Bi1.5Sb0.5Te1.7Se1.3
Energy gap: 0.24 eV

rubidium hexachlorotellurate(IV) (Rb2TeCl6)
Energy gap: 2.38 eV

Cd4HgTe5
Energy gap: 1.05 eV

Li2ZrTeO6
Energy gap: 4.06 eV